Measured properties

LiZn (Fd-3m) | experimental | unit cell a = 6.221 Å
C5H3NO2S (P21/c, 293 K) | experimental | unit cell 11.78 Å³ per atom
CH4O2N5 (P21/c, 173 K) | experimental | unit cell 8.53 Å³ per atom
Pb1.02Se0.8Te0.2 (Fm-3m) | experimental | unit cell a = 6.17 Å
CePtAl3 (I4mm) | experimental | unit cell a = 4.324 Å
KTa0.61Nb0.39O3 (Pm-3m) | experimental | unit cell a = 3.995 Å
NbSe3 (P21/m) | experimental | unit cell 21.24 Å³ per atom
TlCu4S3 (P4/mmm, powder, 300 K) | experimental | unit cell c = 9.325 Å
Ba4Sm4Zn3PtO15 (P63mc) | experimental | unit cell a = 11.657 Å, c = 6.789 Å, 14.79 Å³ per atom
Mg10Ge3H4O18 (Pnn2) | experimental | unit cell a = 5.168 Å, b = 14.202 Å, c = 8.876 Å, 9.31 Å³ per atom
Zn3P2O8 (C2/c) | experimental | unit cell 12.80 Å³ per atom
Li0.975Na0.025NiO2 (C2/m, 100 K) | experimental | unit cell a = 5.002 Å, b = 2.861 Å, c = 5.027 Å
Sc (P63/mmc) | experimental | unit cell a = 3.309 Å, c = 5.268 Å, 24.97 Å³ per atom
MnWO4 (P2/c) | experimental | unit cell 11.58 Å³ per atom
InP2H9N2O8 (Fdd2, 295 K) | experimental | unit cell a = 9.2 Å, b = 17.459 Å, c = 9.72 Å, 8.87 Å³ per atom
AgBF4 (Pnma) | experimental | unit cell a = 8.089 Å, b = 5.312 Å, c = 6.752 Å, 12.09 Å³ per atom